Experimental results

AsS (P21/c, 293 K) was studied experimentally, and its unit cell equals 24.99 Å³ per atom.
Ag2CoFeF7 (Imma, powder) was studied experimentally, and its unit cell equals a = 7.371 Å, b = 10.437 Å, c = 7.715 Å.
As measured, Sb2Te1.67Se1.33 (R-3m) is found to have a unit cell of a = 4.165 Å, c = 29.793 Å.
BeS (F-43m, powder, zinc blende (B3), 300 K) was studied experimentally, and its unit cell equals a = 4.87 Å.
SrLi2Ta2O7 (I4/mmm) was studied experimentally, and its unit cell equals a = 3.95 Å, c = 18.2 Å, 11.83 Å³ per atom.
SrDyCuSe3 (Pnma, powder) was studied experimentally, and its unit cell equals c = 13.476 Å.
Mg0.6Ni0.4Fe2O4 (Fd-3m, 300 K) was studied experimentally, and its unit cell equals a = 8.346 Å.
As measured, Bi0.88Sm0.12Fe0.9Mn0.1O3 (R3c, rhombohedral perovskite, hexagonal setting, 300 K) is found to have a unit cell of a = 5.562 Å, c = 13.772 Å.
Zn0.85Co0.15O (P63mc, wurtzite) was studied experimentally, and its unit cell equals a = 3.259 Å.
CsAu (Pm-3m) was studied experimentally, and its unit cell equals a = 4.262 Å.
As measured, SrSiN2 (P21/c) is found to have a unit cell of 13.81 Å³ per atom.
Cu20Ni39Sn41 (P63/mmc) was studied experimentally, and its unit cell equals a = 4.135 Å, c = 5.181 Å.
HoSi2Ni10 (P4/nmm) was studied experimentally, and its unit cell equals a = 8.176 Å, c = 4.657 Å, 11.98 Å³ per atom.
As measured, NH11CuC5O7S (P21, 293 K) is found to have a unit cell of 9.38 Å³ per atom.
LaAuAs2 (I4/mmm, powder) was studied experimentally, and its unit cell equals a = 4.169 Å, c = 20.595 Å.
Tl2Sn2S5 (C2/c) was studied experimentally, and its unit cell equals 25.97 Å³ per atom.